What is the bandgap of SnS0.1Se0.9? It is around 0.86 eV. CoSn3 is a metallic conductor, and has no bandgap. The bandgap of Ag2SnTe3 (0.08 eV) is narrower than that of SnBi2S4 (0.54 eV). Tl0.9In0.9Sn0.1Se2 is a semiconductor. Its bandgap is 1.66 eV. The bandgap in zinc tin arsenide amounts to about 0.7 eV.